## SnO2 (P42/mnm): Mode Grüneisen parameter, -dln(frequency)/dln(volume), of the Eg Raman mode (475 cm-1) of rutile SnO2 under pressure up to 14 GPa; positive means the mode stiffens under compression
Measured results
value: 1.45 1

## LaScO3 (Pnma, powder, 295 K): Orthorhombic strain s = 2(b - a)/(a + b), Pbnm axes, with 20% of the La replaced by Y (up from 0.019 in LaScO3)
Measured results
value: 0.025 1

## SiO2 (P3221): Pressure derivative dK/dP of the isothermal bulk modulus of quartz at zero pressure, from hydrostatic compression to 61.4 kbar with K0 fixed at 0.371 Mbar; positive means stiffening under pressure
Measured results
value: 6.2 1

## CdSiP2 (I-42d, along a): EPR g factor (absolute value, not a shift), magnetic field along a, of the one unpaired spin on an isolated neutral Cu acceptor replacing Cd in CdSiP2; trace Cu, at low temperature
Measured results
value: 2.067 1

## PrO2 (Fm-3m, powder, fluorite): dB/dP
Measured results
value: 4.8 1

## Fe2O3 (Pna21, nanostructure, epsilon, orthorhombic): B0' from third-order Birch-Murnaghan fit
Measured results
value: 3.8 1

## SiC (P63mc, 4-layer polytype, 295 K): transverse gauge factor (relative change of resistance per unit of in-plane tensile strain perpendicular to the current) of an n-type 4H-SiC epitaxial layer with 1e19 donors per cm3, in the wafer's plane, at room temperature
Measured results
value: 35.4 1

## Mg (P63/mmc, 295 K): Room-temperature electrical resistance of Mg at a nominal 100,000 kg/cm2 (9.8 GPa on Bridgman's 1952 scale, which overstates high pressures) divided by that at one atmosphere, R/R0 (a ratio of resistances; below 1 is a fall)
Measured results
value: 0.767 1